EuPd2Sb2
Band gap: 0 eV

LaPd3
Band gap: 0 eV

PdP2
Band gap: 0.65 eV

LaPdSi3
Band gap: 0 eV

Ce3PdIn11
Band gap: 0 eV

Pd2ZrIn
Band gap: 0 eV